Reported measurements

Measurements on Ca(HO)2 (P-3m1, powder, in the basal plane, 308 to 643 K) yield a linear thermal expansion coefficient of 12 10⁻⁶/K.